The gap is 2.15 eV for BaPd(SeO3)2, 3.2 eV for SrTiO3, 4.7 eV for LiTaO3, 1.77 eV for Ba3In2Cu2S2O5, 3.5 eV for CsLi0.2W1.8O6 and 4.96 eV for Rb2HC3N3O3.